Sr2GaO3CuS's band gap is 2.43 eV. Cu2ZnSnS1.84Se2.16 exhibits a band gap of 1.27 eV.